Eg(gallium orthophosphate) = 7.1 eV.

Eg(FePSe3) = 1.3 eV.

What is the forbidden gap of YbNi4P2? It has none, as it is a metal.

Dicalcium pyrophosphate has a forbidden gap of 8.3 eV.